CaSnO3 is a wide-gap material. Its bandgap is 4.4 eV.

With a bandgap of 3.6 eV, Fe2B2O5 is a wide-gap material.